The band gap in CuInS2 amounts to around 1.53 eV. Na3InP2 is characterized by a band gap of around 1.37 eV. The band gap of AgIn0.95Sn0.05O2 is approximately 2.05 eV. Cs2InAgBr6 exhibits a band gap of around 2.36 eV. The accepted value for the band gap of In2Te3 is 1.0 eV. CePd2In is metallic, so its band gap is 0 eV. Consider CsInSe2, which has a band gap of 2.81 eV. Ga0.6In0.4As is a semiconductor with a band gap of about 0.9 eV. How wide is the band gap in Ba2YInTe5? It's about 1.36 eV. What is the band gap of InSbSe3? It is about 1.1 eV.